Table 4. Band gap of some solids
Material	Eg (eV)
RbSn2Br5	3.08
Rb	0